Energy gap
- Eu3InP3: 0.5 eV
- lanthanum orthophosphate (LaPO4): 8.7 eV
- ScV0.1P0.9O4: 4.24 eV
- cadmium phosphorus triselenide: 2.28 eV